Reported measurements

- ZrN (Fm-3m, film): nanoindentation hardness (measured) 19.26 GPa
- Ag3Sn (Pmmn, polycrystal): nanoindentation hardness (measured) 2.9 GPa
- GaP (F-43m, load 0.01 N): nanoindentation hardness (measured) 10.9 GPa
- Ga2Se3 (F-43m, load 0.0401 N): nanoindentation hardness (measured) 4 GPa
- ZrW2 (Fd-3m, polycrystal, load 0.01 N): nanoindentation hardness (measured) 17.96 GPa
- CaCO3 (Pnma, (100) face, load 0.001 N): nanoindentation hardness (measured) 6.2 GPa